BaTa2V2O11
Band-gap energy: 2.36 eV

VTa3S6
Band-gap energy: 0 eV